Laboratory data

When CaFe1.68Co0.32Ge2 (I4/mmm) is measured, the unit cell is a = 3.995 Å, c = 10.637 Å.